| Material | Gap (eV) |
|---|---|
| BaHg | 0 |
| BaCu2Ge0.3Sn0.7Se4 | 1.57 |
| Ba0.999Eu0.001ClI | 6.26 |
| BaTiO3 | 3.22 |
| Li2BaSiSe4 | 2.47 |
| BaZr0.9999Bi0.0001O3 | 4.9 |